For tricalcium tungstate (Ca₃WO₆), the band gap is 3.6 eV. For CsNbWO₆, $E_g$ = 3.5 eV. The valence and conduction bands of magnesium wolframate are separated by around 4.06 eV. For Be₂₂W, the band gap is zero.